Energy gap
- CsPb2Cl3.57Br1.43: 4.1 eV
- V3Pb: 0 eV
- PbIn6Te10: 1.08 eV
- PbSeO3: 3.17 eV
- Ca2PbO4: 2.94 eV
- Sr0.25Pb1.75GeSe4: 1.45 eV